With a band gap of 3.95 eV, La3Ga5.5Nb0.5O14 is a wide-gap material.

For LaNi2P2, the band gap is zero.

La5Si3 has a band gap of 0 eV. It is a metal.

LaPd2Sb2 has no band gap: it is a metal.

The band gap of AgLa3GeS7 is 2.5 eV.

La6Ni6P17 is metallic, so its band gap is 0 eV.